formula, source, magnetic order
"EuNi5P3 (Cmcm, of the Eu moments, at low temperature, for Eu)", measured, antiferromagnetic
"Al2NiTm (Cmcm, of the Tm moments, by magnetic measurements, on a polycrystal, at low temperature, for Tm)", measured, ferromagnetic
"EuFe2As2 (Fmmm, orthorhombic low-temperature phase)", measured, antiferromagnetic
"BNi4Sm (P6/mmm, of the Sm moments, at 5 K, from magnetic measurements, for Sm)", measured, ferromagnetic
"Cu2FeSnSe4 (I-42m, down to 2 K, by magnetic susceptibility)", measured, antiferromagnetic
"Sr4Fe4O11 (Cmmm, with only the Fe³⁺ sites ordered, at 4 K, by Mössbauer spectroscopy, on a powder)", measured, antiferromagnetic
"GePtYb (Pnma, non-collinear, with a weak antiferromagnetic component, by neutron diffraction, on a powder, at low temperature)", measured, ferromagnetic
"HoRh4B4 (P42/nmc, at 1.7 K, by neutron diffraction, on a powder)", measured, ferromagnetic
"As2PdO6 (P-31m, in ferromagnetic layers that alternate along c, at 5 K, by neutron diffraction, on a powder)", measured, antiferromagnetic
"Ce7Rh3 (P63mc, at 4.2 K, from magnetisation curves, on a polycrystal)", measured, ferromagnetic
"Mn3ZnN (Pm-3m, by neutron diffraction, with two collinear sublattices orthogonal to each other, at low temperature)", measured, antiferromagnetic
GdScGe (I4/mmm), measured, ferromagnetic